Table 1. Band gap of some solids
Material	E_g (eV)
Ho3GaS6	3.03
KCuCe2S6	1.8
Lu2S3	3.18
As2S3	2.5